Lanthanum monoxide is a metal ($E_g$ = 0 eV). LaMg0.6667Ta0.3333O3 is a wide-gap material. Its bandgap is about 4.6 eV. LaMg3 has a bandgap of 0 eV. It is a metal. BaLa4Ti4O15 is a wide-gap material whose bandgap is 3.85 eV. Going from rubidium lanthanum tantalate to La3SnGa5O14, the bandgap rises from 3.88 eV to 4.6 eV.